Measured properties

formula, source, band gap [eV]
"CuInSeS (I-42d, optical transmission, 295 K)", experimental, 1.22
"BaCu3GaS4 (P3221, UV-vis diffuse reflectance)", experimental, 2.2
"WO3 (P21/c, film, monoclinic, optical transmittance)", experimental, 2.8
"TiSe2 (P-3c1, film, 2 layers, ARPES, 10 K)", experimental, 0.11
"ZnSnP2 (I-42d, band-to-band photoluminescence, 295 K)", experimental, 1.67
"GaP0.40Sb0.60 (F-43m, zinc blende, spectroscopic ellipsometry, 300 K)", experimental, 1.04
"Co0.4Ni0.6TiO3 (R-3, diffuse reflectance)", experimental, 2.23
"CsSnCl3 (Pm-3m, powder, cubic perovskite, UV-visible diffuse reflectance, 300 K)", experimental, 2.83
K3AgSn3Se8 (P4/nbm), experimental, 1.8
"GaAs0.66Sb0.34 (F-43m, photoluminescence peak, 77 K)", experimental, 0.98
"ZnIn2S4 (P63mc, powder, diffuse reflectance)", experimental, 2.46
"AgGaSe2 (I-42d, optical transmission edge)", experimental, 1.77
"Mg0.0772Ga1.9228O3 (C2/m, beta (monoclinic), UV-vis absorption, 300 K)", experimental, 5.04
"PrScO3 (Pnma, film, ellipsometry)", experimental, 5.76
"SnP2S6 (R3, layered rhombohedral R3, UV-Vis-NIR transmission)", experimental, 2.3
"Ni3V2O8 (Cmce, Kagome staircase, commensurate antiferromagnetic state, optical absorption, 1.6 K)", experimental, 2.35